The energy gap is 0.89 eV for Sr₃BiN, 2.0 eV for CaNbO₂N, 3.72 eV for Li0.9Zn0.1Ge1.9Ga0.1N3 and 2.8 eV for Mg₃N₂.